Another example is Cd0.97Be0.03Te, with a band gap of 1.61 eV. Eu(CdP)2 is a semiconductor with a band gap of 1.23 eV. Cd2Os2O7 exhibits a band gap of around 0.08 eV. The conduction band of Cd12Ge17B8O58 lies around 4.27 eV above its valence band. Another example is Sr2CdTeO6, with a band gap of 3.8 eV. CdHgC4(SN)4 has a band gap of approximately 3.27 eV.